SnTaS₂ is a metallic conductor, and has no band gap.

Cs2SnI0.43Cl5.57 is a wide-gap material. Its band gap is about 3.32 eV.

Ba₈Sn₄S₁₅ is a semiconductor with a band gap of 2.31 eV.

Dicalcium stannide (Ca₂Sn) and SnWO₄ (α) have band gaps of 0.9 and 1.7 eV, respectively.

The valence and conduction bands of CuAgZnSnS₄ are separated by approximately 1.4 eV.